MgCO3 (R-3c, powder): Pressure derivative of the volume thermal expansion coefficient of magnesite at constant temperature, (dα/dP)_T, from P-V-T data up to 8.6 GPa and 1285 K fitted with K0' free (K0 = 108 GPa, K0' = 2.33); negative means that the expansion coefficient falls under compression by measurement -> value -1.41 1e-6 1/(K GPa)